How wide is the energy gap in Cu3V2O8? It's 2.0 eV. The energy gap of V is 0 eV, as it is metallic. The energy gap of V3Sb is 0 eV, as it is metallic. The valence and conduction bands of YVO4 are separated by around 3.7 eV. The valence and conduction bands of Mn2V2O7 are separated by approximately 1.75 eV. The energy gap of VOCl is around 2.0 eV. CuV2S4 has an energy gap of 0 eV. It is a metal. Ti0.9688V0.0312O2 is a wide-gap material. Its energy gap is about 3.22 eV. CaV2O4's energy gap is 0.07 eV. Take the energy gap of LuVO4 to be about 3.8 eV.